[measured] LaScO3 (Pnma, powder, 295 K): ScO6 bond-length distortion (mean squared relative deviation of the six Sc-O distances from their mean, average structure) with 20% of the La replaced by Y (0.099e-4 in LaScO3): value = 0.051 1e-4